Measured properties

- NaBH4 (Fm-3m, powder): melting point (experimental) 778 K
- CeBr3 (P63/m): melting point (experimental) 995 K
- GaBr3 (P21/c): melting point (experimental) 396 K
- Ba0.66Sr0.34F2 (Fm-3m): melting point (experimental) 1580 K
- SrTiO3 (Pm-3m): melting point (experimental) 2330 K
- Gd26Ru8In9 (P4/mbm, polycrystal): melting point (experimental) 1210 K
- Li3NbO4 (I-43m): melting point (experimental) 1680 K
- Li2S (Fm-3m): melting point (experimental) 1640 K
- LaHg (Pm-3m): melting point (experimental) 1350 K
- BaGe (Cmcm): melting point (experimental) 1250 K
- CaGa2 (P6/mmm, polycrystal): melting point (experimental) 1260 K
- Li2Te (Fm-3m): melting point (experimental) 1480 K
- AlLi (Fd-3m): melting point (experimental) 973 K
- NdAlO3 (Pm-3m): melting point (experimental) 2370 K
- Y2O3 (P63/mmc): melting point (experimental) 2710 K
- FeCl2 (R-3m): melting point (experimental) 950 K